Researchers measured Ba2NbInLa0.036O6.05 (Fm-3m, 98% dense) and found that its static permittivity is 36.
Researchers measured CuBr2 (C2/m, along c, 80 K) and found that its static permittivity is 8.1.
When Mg1.80Fe0.22SiO4 (Pnma, along b) is measured, the static permittivity is 7.
Researchers measured PbTe (Fm-3m) and found that its static permittivity is 400.
When SrF2 (Fm-3m, at 300 K, by the method of substitution, on single crystals) is measured, the static permittivity is 6.5.
When Al0.75Sc0.25N (P63mc, film, wurtzite, along c) is measured, the static permittivity is 12.
Researchers measured Mn2SiO4 (Pnma, along b) and found that its static permittivity is 8.9.
When SmVO4 (I41/amd, polycrystal, 96% dense) is measured, the static permittivity is 12.